The band gap in ZrSnS3 amounts to around 1.16 eV. SmPt2Si2 has no band gap: it is a metal.